Pt₂SnU₂ has a bandgap of 0 eV. It is a metal.

Cu₂BaSnSeS₃ has a 1.8 eV bandgap.

Cu₂MgSn₃S₈ is a semiconductor with a bandgap of 1.65 eV.

Consider K₃Sm(AsS₄)₂, which has a bandgap of 2.2 eV.

CuSm₃GeS₇ exhibits a bandgap of 2.29 eV.

It takes 1.9 eV to lift an electron across the bandgap of SmZnAsO.